CdTl2SnSe4 exhibits a forbidden gap of 1.39 eV. Another example is Ca2CdP2, with a forbidden gap of approximately 1.98 eV. The forbidden gap in Cd0.45Mg0.55Se amounts to 2.82 eV. For Cd0.277Hg0.723Te, Eg = 0.2 eV.